Values from experiment

compound, source, Sommerfeld coefficient [mJ/(mol K²)]
"Ca3Ir4Ge4 (I-43m, roughly, at low temperatures, from the heat capacity, on a polycrystal)", experimental, 25
"LaMgNi4 (F-43m, with a slight excess of Mg, by thermal relaxation calorimetry, on a single crystal)", experimental, 19
"LaNi2P2 (I4/mmm, at low temperatures, from the heat capacity, on a polycrystal)", experimental, 7.4
"Hg2Os2O7 (Fd-3m, where poorer crystals gave 20, below 7 K, from the heat capacity)", experimental, 13
"Ce2CoIn8 (P4/mmm, a lower bound, at 2 K, by relaxation calorimetry, on a single crystal)", experimental, 1000
CeIrGe3 (I4mm), experimental, 80
PdCoO2 (R-3m), experimental, 1.3